Laboratory data

Researchers measured LaPtSn (P-62m, powder) and found that its unit cell is a = 7.63 Å, c = 4.19 Å.

When C6H5O2S (P-1, 296 K) is measured, the unit cell is 10.8 Å³ per atom.

Researchers measured CrPb2O5 (C2/m) and found that its unit cell is 16.0 Å³ per atom.

Researchers measured CsCO2 (P21/c) and found that its unit cell is 19.5 Å³ per atom.

Researchers measured BAs (F-43m, zinc blende, 300 K) and found that its unit cell is a = 4.78 Å.

When SrIn2As2 (P63/mmc, hexagonal EuIn2P2 type, 200 K) is measured, the unit cell is a = 4.22 Å, c = 18.11 Å.

When KAs4IO6 (P6/mmm) is measured, the unit cell is a = 5.27 Å, c = 9.16 Å, 18.4 Å³ per atom.

When NiH6C6N4 (Pbcn, 293 K) is measured, the unit cell is a = 7.39 Å, b = 8.76 Å, c = 10.49 Å, 10.0 Å³ per atom.

Researchers measured Ca3Cu3P4O16 (P21/c) and found that its unit cell is 12.3 Å³ per atom.

When Fe2Cu2Ge4O13 (P21/m, 298 K) is measured, the unit cell is 11.8 Å³ per atom.

When Ti5.096Si2.712Al0.192 (P63/mcm) is measured, the unit cell is a = 7.47 Å, c = 5.16 Å.

When NiO (Fm-3m, film) is measured, the unit cell is a = 4.17 Å.